## Gd11Ni4In9 (Cmmm, polycrystal)
Measured results
unit cell: c = 3.658 Å

## C7H6CuN5 (P21, 296 K)
Measured results
unit cell: 10.72 Å³ per atom

## H5C6NO3 (P-1, 90 K)
Measured results
unit cell: 9.75 Å³ per atom

## SnTe (Fm-3m, powder)
Measured results
unit cell: a = 6.32 Å

## Ti0.918Al1.042W0.040 (P4/mmm, 295 K)
Measured results
unit cell: c = 4.064 Å

## Cs2UCl4O2 (Cm)
Measured results
unit cell: 29.57 Å³ per atom

## Na2FeNiO4 (R-3m)
Measured results
unit cell: a = 2.989 Å, c = 15.924 Å

## H11C6BrO (C2, 100 K)
Measured results
unit cell: 9.42 Å³ per atom

## Na10Co4O9 (P-1)
Measured results
unit cell: 14.23 Å³ per atom

## V (Im-3m)
Measured results
unit cell: a = 3.017 Å, 13.73 Å³ per atom

## Ti5.032Si2.688Al0.28 (P63/mcm)
Measured results
unit cell: a = 7.483 Å, c = 5.164 Å

## PrZnSbO (P4/nmm, powder, 293 K)
Measured results
unit cell: c = 9.467 Å

## PrP (Fm-3m)
Measured results
unit cell: a = 5.914 Å, 25.86 Å³ per atom

## Sc3Ga2 (I4/mcm)
Measured results
unit cell: a = 10.767 Å, c = 14.045 Å, 20.35 Å³ per atom

## Zr21Re25 (R-3c)
Measured results
unit cell: a = 25.847 Å, c = 8.771 Å, 18.39 Å³ per atom

## Lu2Si2O7 (C2/m, 293 K)
Measured results
unit cell: a = 6.762 Å, b = 8.835 Å, c = 4.711 Å

## K2Pb(SeO4)2 (R-3m, powder, 298 K)
Measured results
unit cell: a = 5.706 Å, c = 21.134 Å

## LaBRh3 (Pm-3m)
Measured results
unit cell: a = 4.256 Å, 15.42 Å³ per atom

## PrSF (P4/nmm)
Measured results
unit cell: a = 3.957 Å, c = 6.923 Å, 18.06 Å³ per atom

## Cu2SnS3 (Cmc21, powder)
Measured results
unit cell: a = 11.457 Å, b = 6.627 Å, c = 6.322 Å

## Ti4.968Si2.872Al0.16 (P63/mcm)
Measured results
unit cell: a = 7.453 Å, c = 5.153 Å

## Ba2CuTeO6 (P-1, powder, triclinic ambient-pressure phase)
Measured results
unit cell: a = 5.729 Å, b = 5.868 Å, c = 10.224 Å

## FeV2S4 (C2/m, powder)
Measured results
unit cell: b = 3.291 Å

## Eu5In2Sb6 (Pbam, orthorhombic Zintl phase, Pbam setting)
Measured results
unit cell: a = 12.51 Å, b = 14.584 Å, c = 4.624 Å

## LiMn2O4 (Fd-3m)
Measured results
unit cell: a = 8.236 Å, 9.98 Å³ per atom

## GdRuAsO (P4/nmm)
Measured results
unit cell: c = 8.118 Å

## BaZrO3 (Pm-3m, powder)
Measured results
unit cell: a = 4.188 Å

## NdFeO3 (Pnma, polycrystal, 295 K)
Measured results
unit cell: c = 5.444 Å

## KCrF3 (I4/mcm)
Measured results
unit cell: a = 6.052 Å, c = 8.022 Å, 14.69 Å³ per atom

## H15C5N3O3 (P21/c, 100 K)
Measured results
unit cell: 8.56 Å³ per atom

## La6Mg23C (Fm-3m, 298 K)
Measured results
unit cell: a = 14.617 Å, 26.03 Å³ per atom

## Fe2SiO4 (Fd-3m, powder, gamma (spinel), 298 K)
Measured results
unit cell: a = 8.235 Å